Li3TaO4 is characterized by a band gap of 4.65 eV.

The band gap of SrRuO3 is 0 eV, as it is metallic.

Tm2O3 (Eg = 5.4 eV) is an insulator.

Sr2InSbO6 (Eg = 4.2 eV) is a wide-gap material.

Np is a metallic conductor, and has no band gap.

The band gap in Cu2NiSnSe4 amounts to 1.1 eV.

CeNi has no band gap: it is a metal.

Ni12P5 is metallic, so its band gap is 0 eV.

What is the band gap of BiNiO3? It is approximately 1.1 eV.

NiNb3S6 is a metallic conductor, and has no band gap.